| Material | E_g (eV) |
|---|---|
| Ni3V2O8 | 2.29 |
| UNi2Si2 | 0 |
| HfNiSn | 0.49 |
| LaNiSi | 0 |
| NiNb3S6 | 0 |
| K(NiS)2 | 0 |